| Crystal | Eg (eV) |
|---|---|
| Ca3Mn2O7 | 1.29 |
| CaTa2O6 | 4.0 |